For Na2SrSnS4, Eg = 3.12 eV.

NaSnAs is a semiconductor with a forbidden gap of 0.65 eV.

With a forbidden gap of 1.0 eV, tin(IV) selenide (SnSe2) is a semiconductor.

KBa2SnS4Cl is known to have a forbidden gap of 2.3 eV.

The accepted value for the forbidden gap of Pb0.83Sn0.17Se is 0.11 eV.

Cs2SnCl5.77Br0.23 has a 4.63 eV forbidden gap.